LaS0.813Se0.187F is a semiconductor whose forbidden gap is about 2.53 eV. The valence and conduction bands of Ag2ZnGeS4 are separated by approximately 2.5 eV.